Table 3. Bandgap of some solids
Material	Eg (eV)
CsHfCuS3	1.7
La5As2S9Cl3	2.87